Another example is LaGaO₃, with a band gap of about 4.4 eV. Lu₂O₃ (E_g = 5.5 eV) is an insulator. Consider KY(WO₄)₂, which has a band gap of 4.3 eV. LiNb0.11Ta0.89O3 is a wide-gap material with a band gap of 4.01 eV. Bi₃Re₃O₁₁ is a metal (E_g = 0 eV). For Cs₂Nb₄O₁₁, the band gap is 3.7 eV.